Going from BaHfN2 to Ba5Ta4O15, the band gap rises from 2.17 eV to 3.9 eV.